Reported measurements

[experimental] Fe3O4 (Fd-3m, roughly, to an orthorhombic phase): transition pressure = 22 GPa
[experimental] YCrO4 (I41/amd, to the scheelite type, at room temperature, by high-pressure x-ray diffraction, on a powder): transition pressure = 4.2 GPa
[experimental] ZnAu2C4N4 (P6422, roughly, to a phase with a 2×2×2 supercell): transition pressure = 1.8 GPa
[experimental] BiMnO3 (C2/c, to the P2₁/c structure, at room temperature, by x-ray diffraction, on a single crystal): transition pressure = 1 GPa
[experimental] SrCo2P2 (I4/mmm, roughly, to a collapsed tetragonal phase, at room temperature, by x-ray diffraction, on a single crystal): transition pressure = 10 GPa
[experimental] Te (P3121, to triclinic Te-II, at room temperature, by Raman spectroscopy): transition pressure = 4 GPa
[experimental] LaBi (Fm-3m, roughly, to a primitive tetragonal structure, by x-ray diffraction under pressure, on a powder): transition pressure = 11 GPa